{"formula": "Ti4AlN3 (P63/mmc, polycrystal, 295 K)", "source": "experimental", "shear modulus [GPa]": 127}
{"formula": "Ti3Si0.5Ge0.5C2 (P63/mmc, 300 K)", "source": "experimental", "shear modulus [GPa]": 130}